Gap
- Ti0.995V0.005O2: 3.21 eV
- RbCu2VS4: 1.45 eV
- lutetium orthovanadate: 3.8 eV
- ScV0.2P0.8O4: 4.18 eV
- BaTa2V2O11: 2.36 eV
- VN0.80: 0 eV
- vanadium: 0 eV
- manganese(II) pyrovanadate (Mn2V2O7): 1.75 eV
- vanadyl molybdate (VMoO5): 1.6 eV
- lithium orthovanadate: 3.87 eV